Band gap
- AgBiSeO: 0.95 eV
- CeRhAl₄Si₂: 0 eV
- MoAl₃: 0 eV
- SrLiAl₃N₄: 4.7 eV
- Al: 0 eV
- Ta₂AlC: 0 eV